Zirconium trialuminide (ZrAl3) has a band gap of 0 eV. It is a metal.

NbNi2Al is a metal, with no band gap.

What is the band gap of PrV2Al20? It has none, as it is a metal.

NdAl4Ge2Au is a metal (E_g = 0 eV).

The conduction band of NaAl(MoO4)2 lies 4.5 eV above its valence band.

For Al2NpPd5, the band gap is zero.

Al10V has a band gap of 0 eV. It is a metal.

Al2Ru has a 0.3 eV band gap.

For Al2(FeSi)3, the band gap is 0.18 eV.

Another example is lithium calcium hexafluoroaluminate, with a band gap of 12.65 eV.